CeAuAl3 is a metallic conductor, and has no band gap. The band gap of CsAu(IO3)4 is around 2.6 eV. The valence and conduction bands of BaAu2S2 are separated by about 2.49 eV. La3Sb4Au3 is a narrow-gap material with a band gap of 0.15 eV. Cs3AuP2Se8 is a semiconductor whose band gap is 2.24 eV. The band gap of SrAuSi3 is 0 eV, as it is metallic.